| Crystal | Gap (eV) |
|---|---|
| SrSi6N8 | 3.6 |
| SrCl2 | 7.5 |